Table 3. Energy gap of some solids
Material	E_g (eV)
lutetium sesquisulfide	3.18
Pb₉Sb₂₂S₄₂	1.48
cobalt sulfoantimonide	0.69
iron thiosilicate	1.54
Cd₂GaAgS₄	2.28
K₄GeP₄S₁₂	3.0
ThSO	2.22
KZrCuS₃	1.4
KGaSnS₄	2.1
Nd₄(GeS₄)₃	2.62